Ag8SnSe6 is a semiconductor. Its band gap is about 0.82 eV. Sm2Mn3Sb4S12 has a 1.5 eV band gap. CuSm3GeS7 (Eg = 2.29 eV) is a semiconductor. SmFe4P12 is a metal, with no band gap. Samarium ferrite (SmFeO3) possesses a band gap of about 2.06 eV. How wide is the band gap in samarium(II) telluride (SmTe)? It's 0.63 eV. The band gap of samarium dititanate is 3.5 eV. The valence and conduction bands of CsSmGeSe4 are separated by 2.2 eV. Samarium has a band gap of 0 eV. It is a metal. Sm4Se3O4 is a semiconductor. Its band gap is 1.9 eV.